Another example is GeV4S8 (F-43m), with a band gap of 0.3 eV. Eg(SrIr4In2Ge4) = 0.25 eV. Mg2Ge0.4Si0.6 is a semiconductor with a band gap of 0.75 eV. How wide is the band gap in Sr2CdGe2OS6? It's about 3.13 eV. Consider Gd3Al5O12, which has a band gap of approximately 5.87 eV. Another example is GdSF, with a band gap of around 2.53 eV.